Gap
- Y2Ni7: 0 eV
- Cs2LiYBr6: 5.7 eV
- YCuTe2: 0.6 eV
- Rh3Y: 0 eV